Take the bandgap of YVO4 to be approximately 3.7 eV. Consider ScV0.6P0.4O4, which has a bandgap of about 3.2 eV.